Ni₅Zr has no band gap: it is a metal.

For zirconium oxide, the band gap is 5.8 eV.

Zirconium dialuminide (ZrAl₂) is metallic, so its band gap is 0 eV.

Zr₂Fe is a metallic conductor, and has no band gap.

The band gap of Zr₂Co is 0 eV, as it is metallic.

BaZr0.5Sn0.5O3 has a 4.2 eV band gap.

The band gap of Zr0.25Nb0.75 is 0 eV, as it is metallic.

BaZr0.96Fe0.04O3 is a wide-gap material. Its band gap is 3.4 eV.

BaZr0.8Sn0.2O3 exhibits a band gap of about 4.5 eV.

OsZr is a metal, with no band gap.